Measured properties

- NbO2 (I41/a, powder): Zero-pressure bulk modulus of alpha-NbO2, -V dP/dV, from a Birch-Murnaghan fit to its volume under pressure with B' fixed at 4: value (experimental) 230 GPa
- Li3P (P63/mmc, powder): Volume response of hexagonal Li3P to pressure (all-round compression in a diamond anvil cell, not biaxial strain): zero-pressure bulk modulus B = -V dP/dV, 30 ± 3 GPa, from a third-order Birch-Murnaghan fit to volumes measured below the transition near 6 GPa: value (experimental) 30 GPa
- AlH3 (R-3c, powder, 295 K): Resistance of the cell volume to hydrostatic pressure, K0 = -V dP/dV at zero pressure (positive: volume shrinks), from a third-order Birch-Murnaghan fit up to about 50 GPa at room temperature with K0' = 3.6: value (experimental) 45.3 GPa
- Ti3SiC2 (P63/mmc): Bulk modulus, -V dP/dV, from X-ray diffraction under static compression up to 61 GPa (positive: the cell volume shrinks with pressure; c shortens faster than a, and no phase transition occurs): value (experimental) 206 GPa
- CeRuPO (P4/nmm): Approximate critical hydrostatic pressure at which magnetic order (antiferromagnetic by then) is completely suppressed: value (experimental) 2.8 GPa
- InS (Pnnm): Pressure (compression, not biaxial strain) at which orthorhombic InS transforms to its monoclinic high-pressure phase, uncertainty 0.3 GPa: value (experimental) 5 GPa
- Sb2Te3 (R-3m, nanostructure): Zero-pressure bulk modulus B0 from a Birch-Murnaghan fit of cell volume against pressure in the rhombohedral phase up to about 10 GPa (fitted together with B0' = 5.1): value (experimental) 40.6 GPa
- Co (P63/mmc): Approximate hydrostatic pressure at which the pressure derivative of the axial ratio c/a of hcp Co changes sign, with no discontinuity in volume (measured up to 90 GPa): value (experimental) 75 GPa
- CaCuO2 (P4/mmm, 295 K): Pressure at which the room-temperature electrical resistance of infinite-layer CaCuO2 begins an abrupt drop on compression (lower end of the 3-6 GPa range of the drop; size of the drop not given; the authors ascribe it to an isostructural transition): value (experimental) 3 GPa
- MoSe2 (P63/mmc): Approximate pressure at which the indirect band gap of bulk 2H-MoSe2 narrows to zero, with no change of crystal structure: value (experimental) 40 GPa
- NiSi (Pmmn, powder, 1100 K): Pressure of the triple point of MnP-type, Pmmn and FeSi-type NiSi, at 1100 K; Pmmn NiSi is the stable phase on the high-pressure, low-temperature side, and MnP-type NiSi on the low-pressure side: value (experimental) 12.8 GPa
- Ag3AuTe2 (I4132, powder, cubic petzite): cubic to orthorhombic, mixed phases between 13 and 20 GPa: value (experimental) 16 GPa
- LaSi2Ru3 (P6/mmm): Hydrostatic pressure by which the (1/4,0,0) charge-order superlattice peaks have vanished at 300 K (an upper bound), as pressure lowers their onset temperature from about 400 K at ambient pressure: value (experimental) 7 GPa
- MnGe (P213, powder, 300 K): Critical pressure at which the local Mn spin moment collapses (low-spin to zero-spin), in the paramagnetic state at 300 K: value (experimental) 22.7 GPa
- Al (Fm-3m): Onset pressure of the hcp to bcc transition of Al (fcc at ambient pressure) under nanosecond ramp compression, which also heats the sample (lowest stress at which bcc is seen; uncertainty 12 GPa; bcc persists to 475 GPa): value (experimental) 321 GPa
- ZrZn2 (Fd-3m, powder, 4 K): Lowest applied pressure (piston-cylinder compression, not uniaxial stress) at which the magnetic hyperfine fields at both Zr and Zn sites of Zn-deficient ZrZn1.9 were found to be zero at 4 K; they persist up to 0.6 GPa and drop discontinuously above it: value (experimental) 0.78 GPa
- As2S3 (P21/c, powder, monoclinic layered orpiment, 300 K): isostructural transition, from change in conductivity slope: value (experimental) 24.4 GPa
- HfS2 (P-3m1, 1T to orthorhombic Immm): P-3m1 to Immm: value (experimental) 12 GPa
- TiH2 (Fm-3m, powder): Pressure at or below which cubic fluorite TiH2 (Fm-3m) distorts to tetragonal I4/mmm on compression in a diamond anvil cell. An upper bound; compression is on all sides, not biaxial, and positive pressure is compressive: value (experimental) 0.6 GPa
- PbSe (Fm-3m, powder, 295 K): Compression of rock-salt PbSe (1% of Pb replaced by Cr) under hydrostatic pressure: zero-pressure bulk modulus B0 = -V dP/dV from an equation-of-state fit of volume against pressure at room temperature (V0 = 57.24 A^3 per formula unit, B0' = 3.2): value (experimental) 53.14 GPa
- Ag2Te (P21/c, powder, 295 K): Pressure at which monoclinic P21/c Ag2Te begins to transform to the orthorhombic Cmca (Cmce) phase on compression at room temperature (first new diffraction peaks; the two phases still coexist at 2.6 GPa; reversible on release): value (experimental) 2.2 GPa
- LaCo5 (P6/mmm, powder, 295 K): Zero-pressure bulk modulus B0 = -V dP/dV from a Birch-Murnaghan fit (B' = 4.3) to the cell volume under pressure up to about 40 GPa at room temperature: value (experimental) 104 GPa
- NiH2SO5 (C2/c): Linear modulus of the b axis (the monoclinic unique axis) of NiSO4·H2O under hydrostatic pressure (not uniaxial stress), M = -b dP/db at zero pressure, fitted from 0 to 2.30 GPa; positive means that b shortens under pressure: value (experimental) 175 GPa
- GaCuSe2 (I-42d): Hydrostatic pressure at which chalcopyrite CuGaSe2 undergoes a first-order transition to the disordered rocksalt structure on compression: value (experimental) 14 GPa
- Ga2O3 (R-3c, powder): approximate pressure above which corundum-type (R-3c) Ga2O3 turns into the Rh2O3(II)-type (Pbcn) phase under laser heating: value (experimental) 37 GPa
- CoSO4(H2O) (C2/c, monoclinic kieserite type (alpha)): monoclinic C2/c alpha to triclinic beta, second order: value (experimental) 2.4 GPa
- Ti3Al (P63/mmc): Slope of the stress along [0001] against strain along [0001], tension positive, with the basal plane held fixed rather than free to contract (elastic constant C33): value (experimental) 225.1 GPa
- CaF2 (Fm-3m, 300 K): Pressure at which fluorite CaF2 transforms to the cotunnite (Pnma) structure on compression at 300 K: value (experimental) 9.6 GPa
- BeO (P63mc, powder): Pressure at which wurtzite BeO begins to transform to the rocksalt structure on static compression; the wurtzite phase persists up to 175 GPa: value (experimental) 137 GPa
- ZnSe (F-43m, powder, zinc blende to rock salt, 300 K): transition attributed to zinc blende to rock salt, from loss of LO phonon: value (experimental) 14.4 GPa
- BeSe (F-43m): Pressure at which zinc-blende (B3) BeSe transforms, reversibly and in first order, to the NiAs (B8) structure (uncertainty ±5 GPa); the NiAs phase is the stable one above it, to at least 72 GPa: value (experimental) 56 GPa
- Na3Sb (P63/mmc, powder): Approximate applied pressure (compression in a high-pressure cell, not biaxial strain) at which hexagonal Na3As-type Na3Sb transforms reversibly to the cubic BiF3-type phase at room temperature: value (experimental) 2.3 GPa